[lab-measured] MnSi (P213): Logarithmic pressure derivative of the low-temperature saturated moment per Mn, d ln(m)/dP, under hydrostatic pressure up to 5.2 kbar (negative: the moment falls on compression): value = -1.15 1e-2 1/kbar